Reported measurements

| compound | unit cell, experimental |
|---|---|
| CaS (Fm-3m, powder) | a = 5.69 Å |
| Ce0.6Nd0.4B6 (Pm-3m, 5 K) | a = 4.144 Å |
| Pt (Fm-3m) | a = 4.028 Å, 16.34 Å³ per atom |
| MgNi2H3 (Cmce) | a = 4.59 Å, b = 8.794 Å, c = 4.686 Å |